Experimental results

formula	value (measured) [Ge content x in UCu2Si(2-x)Ge(x)]
U(CuGe)2 (I4/mmm, polycrystal): Composition at which the ferromagnetic Curie temperature of UCu2Si(2-x)Ge(x) peaks: x = 1.6, i.e. 20% of the Ge of UCu2Ge2 replaced by Si. Tc first rises above that of UCu2Ge2 with Si content, then falls toward UCu2Si2	1.6